{"formula": "Mn3Ge (P63/mmc, 300 K): Slope of the lattice constant c with strain along a, under uniaxial (not biaxial) stress along [2-1-10] with c free to relax. Tensile strain is positive, range -0.17% to +0.07%; the negative slope means c shrinks under tension", "source": "experimental", "value [Å per % strain]": -0.002}